SnS1.76Se0.24
Forbidden gap: 1.95 eV

Cs4GeP4Se12
Forbidden gap: 2.0 eV